Laboratory data

Measurements on YMg (Pm-3m, by calorimetry) yield a formation enthalpy of -25.3 kJ/mol.
By experiment, one obtains for PbO (Pbcm, at 298 K) a formation enthalpy of -217.3 kJ/mol.
Measurements on Tl2O (R-3m, 298 K) yield a formation enthalpy of -167 kJ/mol.
By experiment, one obtains for LaFeO3 (Pnma) a formation enthalpy of -1351 kJ/mol.
By experiment, one obtains for Al3V (I4/mmm, at 298 K, by calorimetry) a formation enthalpy of -111 kJ/mol.
Measurements on HfO2 (P21/c, 298 K) yield a formation enthalpy of -1145 kJ/mol.
By experiment, one obtains for Pd2In3 (P-3m1, powder, 320 K) a formation enthalpy of -276.2 kJ/mol.
Measurements on Ba5Si3 (P4/ncc, powder) yield a formation enthalpy of -339.2 kJ/mol.
By experiment, one obtains for RhGe (Pnma, by direct synthesis calorimetry) a formation enthalpy of -110 kJ/mol.
Measurements on NH4Al(SO4)2 (P321, 298.15 K) yield a formation enthalpy of -2353 kJ/mol.
Measurements on BaSi2O5 (Pnma, 298 K) yield a formation enthalpy of -2553 kJ/mol.
By experiment, one obtains for LuCu5 (F-43m, powder) a formation enthalpy of -112.8 kJ/mol.
Measurements on Y5Pb3 (P63/mcm, give or take 0.037, by direct synthesis calorimetry) yield a formation enthalpy of -519 kJ/mol.
Measurements on Bi8Te9 (R-3m, powder, 298 K) yield a formation enthalpy of -286.9 kJ/mol.
Measurements on Ag3AsS3 (R3c, powder, 298 K) yield a formation enthalpy of -111.3 kJ/mol.
By experiment, one obtains for UAl3 (Pm-3m, give or take 0.024, at 293 K, by solution calorimetry) a formation enthalpy of -105 kJ/mol.
By experiment, one obtains for Sc5Pb3 (P63/mcm) a formation enthalpy of -490.4 kJ/mol.
By experiment, one obtains for Eu2O3 (Ia-3, powder, 298.15 K) a formation enthalpy of -1662 kJ/mol.
By experiment, one obtains for CoS2 (Pa-3, 298 K) a formation enthalpy of -153.1 kJ/mol.
By experiment, one obtains for DyBr3 (R-3, powder, 298.15 K) a formation enthalpy of -834 kJ/mol.
Measurements on ErPt (Pnma, powder) yield a formation enthalpy of -237 kJ/mol.
Measurements on CuF2 (P21/c, 298.15 K) yield a formation enthalpy of -539.8 kJ/mol.
Measurements on NiPt (P4/mmm, 298 K) yield a formation enthalpy of -19 kJ/mol.
By experiment, one obtains for ZnSe (F-43m, 298 K) a formation enthalpy of -160 kJ/mol.